Table 9. Band gap of some solids
Material	Eg (eV)
Sr0.5Rb0.5BiO3	0
Rb2Te	3.3
RbF	10.3
RbIO3	4.0